Reported measurements

compound	value (lab-measured) [A3]
YVO4 (I41/amd, powder, 295 K): Ambient-pressure unit-cell volume (four formula units) of YVO4 after the change to scheelite (I41/a), against 319.15 A3 for the zircon type (I41/amd)	284.48